What is the bandgap of CsCdSmSe3? It is about 2.47 eV.

How wide is the bandgap in Al2CdSe4? It's 2.95 eV.

The conduction band of Cd0.9482Zn0.0518Te lies 1.54 eV above its valence band.

Na6Cd7S10 is a semiconductor. Its bandgap is about 2.62 eV.